Laboratory data

MgSb2(H4O3)6 (P3, at 589 nm, in the basal plane) by measurement -> refractive index 1.57
PbZrO3 (Pbam, film, at 633 nm, 300 K) by measurement -> refractive index 2.46
ZrSiO4 (I41/amd, at 589 nm, in the basal plane) by measurement -> refractive index 1.925
SrBr2(H2O)6 (P321, at 589 nm, in the basal plane) by measurement -> refractive index 1.576
BaGa4Se7 (Pc, at 1970 nm, least principal value, 298 K) by measurement -> refractive index 2.4531
CaZrSi2O7 (C2, at 589 nm, least principal value) by measurement -> refractive index 1.72
Tl2ZnS2O14H12 (P21/c, powder, at 589 nm, middle principal value) by measurement -> refractive index 1.61
K3FeC6N6 (P21/c, powder, at 589 nm, least principal value) by measurement -> refractive index 1.561